Going from Tl2GeS3 to K2Ti6O13, the energy gap rises from 2.3 eV to 3.5 eV. The energy gap of Fe2TiO4 is 2.12 eV. MgTi2(PO5)2 is a wide-gap material. Its energy gap is 3.37 eV. Fe10Ti10O35 (Eg = 2.5 eV) is a semiconductor. Sm2Ti2O7 (Eg = 3.5 eV) is a wide-gap material.